Some typical values of the forbidden gap are 0 eV for CePtSi3, 0 eV for cerium disilicide, 5.95 eV for Cs2NaLa0.995Ce0.005Br6, 2.4 eV for CsCdCeSe3, 2.68 eV for KCeSiS4 and 0 eV for CeMg.